The accepted value for the band gap of CeFe2Al10 is 0.06 eV. The conduction band of CeYbS3 lies 1.3 eV above its valence band. E_g(Cs2NaLu0.995Ce0.005Br6) = 6.46 eV. Cerium fluorosulfide possesses a band gap of 2.08 eV.